In₂O₃ is known to have a band gap of 2.8 eV. SbO₂ has a band gap of 3.26 eV.